The conduction band of Cd(LuS2)2 lies about 2.5 eV above its valence band. How wide is the forbidden gap in HgS? It's 2.0 eV. E_g(Tl3VS4) = 1.8 eV. The conduction band of TaS3 lies 0.14 eV above its valence band.